Q: What magnetic order has been measured for Ca2Sr2IrO6 (R-3, K4CdCl6-derived rhombohedral)?
A: antiferromagnetic.

Q: What magnetic order has been measured for NdCoAsO (P4/nmm, powder, tetragonal ZrCuSiAs type)?
A: antiferromagnetic.